Measured properties

formula	elastic constant C13 (experimental) [GPa]
Mg (P63/mmc, at room temperature, on a single crystal)	21.6
HgCl (I4/mmm)	15.6
Mg (P63/mmc)	21.7
La2CuO4 (Cmce, orthorhombic)	90
GeO2 (P42/mnm)	187.4
MgSiO3 (Pnma, orthorhombic perovskite (Pbnm), (Pbnm setting, 300 K)	117
Hf (P63/mmc)	65.5
Hf (P63/mmc)	66
Ga2O3 (C2/m)	141
KLiSO4 (P63)	22.37
NaNO3 (R-3c)	17.96
Gd (P63/mmc)	20.72